How wide is the gap in Cu₂ZnGeSe₄? It's about 1.63 eV. Cu₂PbSiS₄ ($E_g$ = 1.69 eV) is a semiconductor. It takes approximately 1.2 eV to lift an electron across the gap of CuBi(PSe₃)₂. For CuIn2Se3.5, $E_g$ = 1.22 eV. How wide is the gap in CsCuCe₂S₆? It's about 2.0 eV. The valence and conduction bands of LaCuOTe are separated by approximately 2.31 eV. CuAlBrCl₃ has a wider gap (4.39 eV) than Cu₂MgSnS₄ (1.6 eV). Cu₂O is characterized by a gap of 2.1 eV. CuTe₂ is a metal ($E_g$ = 0 eV).